The band-gap energy is 1.81 eV for TlBiP2S6, 1.08 eV for Tl2Sn(AsSe3)2, 4.1 eV for Tm(IO3)3 and 0.09 eV for TmSbPd.